## CdTe (F-43m): Entropy change of CdTe on going from zinc blende to rocksalt at the transition pressure (about 33 kbar), rocksalt minus zinc blende, per mole of CdTe; positive means rocksalt has the higher entropy. From the measured phase-boundary slope and X-ray volume change
Experimental results
value: 2.3 cal/(mol K)